Sr2ZnO2Cl2 has a 3.66 eV band gap.

Another example is Sr2ScO3CuS, with a band gap of about 3.17 eV.

For SrO, the band gap is approximately 5.8 eV.

For Sr3Ti2O5F4, the band gap is 3.51 eV.